Experimental results

Measurements on Na2Ti3Cl8 (R3m) yield a unit cell of a = 6.991 Å, c = 20.311 Å, 22.04 Å³ per atom.
Measurements on NpBr3 (P63/m) yield a unit cell of a = 7.917 Å, c = 4.382 Å, 29.73 Å³ per atom.